$E_g$(Y₃Si₅N₉O) = 4.0 eV.

Ce₂Re₃Si₅ is metallic, so its energy gap is 0 eV.

CeCo₉Si₄ is a metallic conductor, and has no energy gap.

CeSi₂ is a metallic conductor, and has no energy gap.